Another example is KGaGeSe₄, with a band gap of 2.32 eV.

K₄GeSe₄'s band gap is about 2.46 eV.

Take the band gap of Tl₂HgGeSe₄ to be 1.28 eV.

Eg(KZrCuSe₃) = 0.9 eV.

CaFeSeO (Pnma) and LiCu₃TiSe₄ have band gaps of 1.83 and 1.86 eV, respectively.

Cu₂I₂Se₆'s band gap is 1.95 eV.

The conduction band of TlSe lies 0.74 eV above its valence band.

TiSe₂ exhibits a band gap of around 0.08 eV.

Sn₂SbSe₂I₃ is a semiconductor whose band gap is about 1.22 eV.